| Compound | Eg (eV) |
|---|---|
| UO3 | 2.3 |
| SnWO4 (α) | 1.7 |
| Nb2O5 | 3.4 |
| NaSc(SeO3)2 | 5.5 |